TlFeTe₂
Band gap: 0.42 eV

ZrGeTe₄
Band gap: 0.5 eV

Ge₃₀P₁₆Te₈
Band gap: 0.62 eV

Cd0.9482Zn0.0518Te
Band gap: 1.54 eV

AgBiTe₂
Band gap: 0.3 eV

CsZnErTe₃
Band gap: 2.12 eV